Table 7. Band gap of some solids
Material	E_g (eV)
Zn0.92Cd0.08Se	2.61
Tl₄SiSe₄	1.7
AgGaSe₂	1.8
Hf₃SeS₅	1.73
Cs₂ZnGe₃Se₈	2.31
Pb0.94Sn0.06Se0.94Te0.06	0.16
Rb₂CdP₂Se₆	2.58
Li₂BaSnSe₄	2.18
AuSe	0.6
Pb0.975Na0.025Se0.5S0.25Te0.25	0.28